Reported measurements

Task: give the experimental result for Y4CdIr (F-43m, powder).
Answer: unit cell a = 13.6 Å

Q: What unit cell has been measured for C36H22Br3N10 (P-1, 293 K)?
A: 12.9 Å³ per atom.

Q: What unit cell has been measured for C2N3 (Cmce, 150 K)?
A: a = 6.67 Å, b = 9.03 Å, c = 9.43 Å, 14.2 Å³ per atom.

Q: What unit cell has been measured for C3H4O2N6 (P21/c, 295 K)?
A: 10.2 Å³ per atom.

Task: give the experimental result for Ho3Al2Ni6 (Im-3m).
Answer: unit cell a = 8.89 Å, 16.0 Å³ per atom

Q: What unit cell has been measured for In0.870Ag0.046Pd1.084 (Pm-3m)?
A: a = 3.23 Å.

Task: give the experimental result for Zn2H8S3N2O12 (P213, 293 K).
Answer: unit cell a = 9.99 Å, 9.2 Å³ per atom

Task: give the experimental result for Ta (P-421m, beta-Ta, tetragonal sigma-phase type, 293 K).
Answer: unit cell a = 10.21 Å, c = 5.31 Å

Task: give the experimental result for SnS (Pnma, powder, 295 K).
Answer: unit cell a = 11.19 Å, b = 3.98 Å, c = 4.33 Å

Q: What unit cell has been measured for Na3Fe2Mo3O12 (C2/c, 293 K)?
A: 14.4 Å³ per atom.

Q: What unit cell has been measured for Ba2UCu2S5 (C2/m, 153 K)?
A: a = 13.61 Å, b = 4.08 Å, c = 9.32 Å.

Task: give the experimental result for Cu10Ni49Sn41 (P63/mmc).
Answer: unit cell a = 4.12 Å, c = 5.19 Å

Q: What unit cell has been measured for Cs3MnBr5 (I4/mcm, 297 K)?
A: a = 9.6 Å, c = 15.57 Å.

Task: give the experimental result for Ba3ZnTa2O9 (P-3m1, powder, 300 K).
Answer: unit cell a = 5.8 Å, c = 7.09 Å

Task: give the experimental result for CrH6C5NClO3 (Cc, 120 K).
Answer: unit cell 11.9 Å³ per atom

Task: give the experimental result for ThNi2Ge2 (I4/mmm, powder).
Answer: unit cell a = 4.16 Å, c = 9.68 Å

Task: give the experimental result for Pr6Mg23C (Fm-3m, 298 K).
Answer: unit cell a = 14.49 Å, 25.4 Å³ per atom

Q: What unit cell has been measured for Cs4CoMoC8N8Cl3 (P21/c, 90 K)?
A: 21.2 Å³ per atom.

Q: What unit cell has been measured for BH12C2I3N2 (P21/m, 93 K)?
A: 13.9 Å³ per atom.

Task: give the experimental result for C11H8N2OPbS (P-1, 173 K).
Answer: unit cell 11.6 Å³ per atom

Task: give the experimental result for Y2SiCO7 (P-1).
Answer: unit cell 11.4 Å³ per atom

Q: What unit cell has been measured for Cu3AsS4 (I-42m)?
A: a = 5.29 Å, c = 10.44 Å.

Task: give the experimental result for Cu2GeTe3 (Imm2, powder).
Answer: unit cell a = 4.21 Å

Q: What unit cell has been measured for NaAlSi2O6 (C2/c, 55 K)?
A: 10.0 Å³ per atom.